With a band gap of 7.5 eV, SrCl₂ is an insulator.

Sr₃BiN's band gap is about 0.89 eV.